Going from CuAgZnSnS4 to Ag3AsS3, the bandgap rises from 1.4 eV to 2.0 eV. Consider Al2S3, which has a bandgap of around 4.1 eV. Another example is BaHgSnS4, with a bandgap of 2.77 eV. CdEr2S4 ($E_g$ = 1.8 eV) is a semiconductor. CuIr2S4 has a bandgap of about 0.15 eV. NbS2 is a metallic conductor, and has no bandgap. How wide is the bandgap in Cu2GeS2.4Se0.6? It's 1.57 eV. KCuLa2S6 is a semiconductor whose bandgap is 2.4 eV. HgS is a semiconductor with a bandgap of 2.0 eV.